| Compound | Band gap (eV) |
|---|---|
| RbTaGeS5 | 1.92 |
| rubidium germanium tribromide | 2.74 |
| Fe2Ge2La | 0 |
| Sr3GeOS4 | 4.1 |
| Ge7Ir3 | 0 |
| cesium germanium iodide | 1.6 |
| Eu3Ag2Ge2Se8 | 2.0 |
| Ge38Sb8I8 | 1.16 |
| Ag2BaGeSe4 | 1.57 |
| Y3Os4Ge13 | 0 |